How wide is the bandgap in Mg(SbO3)2? It's approximately 4.05 eV.

Consider PbBi2O6, which has a bandgap of about 1.92 eV.